Al0.25Ga0.25In0.5P
Forbidden gap: 2.25 eV

AlLa
Forbidden gap: 0 eV